Table 5. Band-gap energy of some solids
Material	E_g (eV)
CdAlInS4	3.2
YbFe2Al10	0
Al0.25Ga0.25In0.5P	2.25
Ti4AlN3	0